Laboratory data

compound, source, ordered moment [μB]
"HoSn1.1Ge0.9 (Cmcm, for Ho, 1.55 K)", experimental, 8.6
"Li2Co(SO4)2 (P21/c, powder, for Co, 1.85 K)", experimental, 3.3
"Cr2Te3 (P-31c, trigonal, Cr-deficient NiAs-type, for Cr)", experimental, 2.6
"Sr2HoRuO6 (P21/c, powder, for Ho, 10 K)", experimental, 6.7
"Np(CoSi)2 (I4/mmm, polycrystal, for Np)", experimental, 1.5
"Dy0.5Y0.5MnO3 (P63cm, hexagonal manganite, for Mn, 25 K)", experimental, 3.5
"YNiO3 (P21/c, powder, monoclinic distorted perovskite, insulating state, for Ni)", experimental, 1.4
"CaMn2Ge2 (I4/mmm, roughly, at 2 K, by neutron diffraction, for Mn)", experimental, 2.7
"BaLa2MnS5 (I4/mcm, at 7 K, by neutron diffraction, on a powder, for Mn)", experimental, 4.2
"Fe2O3 (Pna21, nanostructure, for Fe, 200 K)", experimental, 3.9
"ZrFe2 (Fd-3m, opposite to the moments of iron, at 4.2 K, by polarised neutron diffraction, on a single crystal, for Zr)", experimental, 0.32
"Tl2Mn2O7 (Fd-3m, powder, for Mn)", experimental, 2.9
"FeCrAs (P-62m, powder, hexagonal Fe2P type, for Fe, 4.2 K)", experimental, 0.1
"Cr0.9625Fe0.0375 (Im-3m, for Cr, 4.2 K)", experimental, 0.76
"MnNiGe (Pnma, for Mn)", experimental, 2.8
"CoFeMnSi (F-43m, polycrystal, for Fe, 295 K)", experimental, 0.72
"VCrO4 (Cmcm, powder, for Cr, 4.2 K)", experimental, 2.1
"Al8Fe4U (I4/mmm, the antiferromagnetic component of a canted Fe moment, at 4.2 K, by neutron diffraction, on a single crystal, for Fe)", experimental, 1.1
"Ho2CrSbO7 (Fd-3m, for Ho, 1.5 K)", experimental, 10
"Ni(AsO3)2 (P-31m, powder, for Ni)", experimental, 2.1